CdSb
Bandgap: 0.45 eV

Cd0.277Hg0.723Te
Bandgap: 0.2 eV